ScV0.3P0.7O4 is characterized by an energy gap of around 3.94 eV.

Consider La3Ga5.5Nb0.5O14, which has an energy gap of approximately 3.95 eV.

Take the energy gap of Lu0.5Tb0.5VO4 to be approximately 3.0 eV.

Al₂SiO₅ is characterized by an energy gap of about 9.4 eV.

Ag₂Ta₄O₁₁ is characterized by an energy gap of 3.9 eV.

Sb₄Br₂O₅ is a wide-gap material. Its energy gap is around 3.4 eV.

Tetratitanium heptoxide has an energy gap of 0.25 eV.

Ti0.993V0.007O2 has an energy gap of around 3.18 eV.

Consider scandium orthoniobate, which has an energy gap of around 4.8 eV.

The energy gap in SrCuO₂ amounts to around 1.42 eV.